| Material | Band gap (eV) |
|---|---|
| K0.3MoO3 | 0.15 |
| K2SiF6 | 9.6 |
| KF | 10.8 |
| KSbS2 | 1.67 |
| K2EuGeSe5 | 1.84 |
| KB3P2S10 | 3.49 |